The band gap is 0.93 eV for trititanium tetranitride, 3.54 eV for CaMg2AlN3, 3.4 eV for NdHfO2N, 4.0 eV for BaMg3SiN4, 4.5 eV for NaYbO2 and 3.93 eV for Na2Ga2SiS6.